Take the bandgap of bismuth nickel oxide (BiNiO3) to be 1.1 eV.

Take the bandgap of Cs3Bi0.96Sb1.04Br9 to be about 2.47 eV.

The bandgap of Ni3Bi2S2 is 0 eV, as it is metallic.

How wide is the bandgap in bismuth selenide bromide? It's 1.5 eV.